compound, source, unit cell
"KPH3O4F (P21/c, 150 K)", experimental, 11.80 Å³ per atom
"NdTaO4 (C2/c, powder)", experimental, b = 11.238 Å
SmTlPd (P-62m), experimental, "a = 7.787 Å, c = 3.842 Å, 22.42 Å³ per atom"
Ca2NbInO6 (P21/c), experimental, 12.52 Å³ per atom
Sc2Si2O7 (C2/m), experimental, "a = 6.503 Å, b = 8.498 Å, c = 4.682 Å"
"C14H18N2O8U (P21/c, 296 K)", experimental, 10.52 Å³ per atom
"AlH6IO4 (C2/c, 296 K)", experimental, 12.00 Å³ per atom
PdSb2 (Pa-3), experimental, a = 6.458 Å